Reported measurements

W (Im-3m, film): 5d spin moment induced per W atom in a W/Fe multilayer, averaged over the W layer; negative means antiparallel to the Fe spin moment (the source gives neither the measured sample's layer thicknesses nor its interface orientation) by measurement -> value -0.18 muB per W atom